The band-gap energy is 1.07 eV for Cs₂ZnGe₃Te₈ and 1.58 eV for Cd0.877Zn0.123Te.